Measured properties

## Lu0.75Y0.25CrO4 (I41/amd)
Experimental results
unit cell: a = 7.045 Å, c = 6.208 Å